Bandgap
- BaCdGeS4: 2.58 eV
- Ba2GdSbO6: 4.46 eV
- BaTaO2N: 1.8 eV
- BaMn2As2: 0.86 eV
- Ba3SiSe5: 2.58 eV
- BaZr0.8Sn0.2O3: 4.5 eV